The bandgap in In0.99Ga0.01As amounts to around 0.41 eV.

How wide is the bandgap in NaInS2? It's about 2.3 eV.

The valence and conduction bands of BaIn2O4 are separated by 2.8 eV.

AuIn5Te8 is a semiconductor. Its bandgap is 0.77 eV.